Fe3Pt (Pm-3m, for Fe) | experimental | ordered moment 2.7 μB
UIrGe (Pnma, for U) | experimental | ordered moment 0.36 μB
PrSi (Pnma, give or take 0.3, at 4.2 K, by neutron diffraction, for Pr) | experimental | ordered moment 2.8 μB
LaMnGe (P4/nmm, powder, for Mn, 280 K) | experimental | ordered moment 2.41 μB
Ba2FeMoO6 (Fm-3m, powder, for Fe, 10 K) | experimental | ordered moment 4.1 μB
DyV6Sn6 (P6/mmm, for Dy, 1.8 K) | experimental | ordered moment 6.6 μB
Sr2IrO4 (I41/acd, tetragonal layered perovskite, for Ir, 4 K) | experimental | ordered moment 0.208 μB
Cu2Si2Tb (I4/mmm, give or take 0.15, at 4.2 K, by neutron diffraction, on a powder, for Tb) | experimental | ordered moment 8.5 μB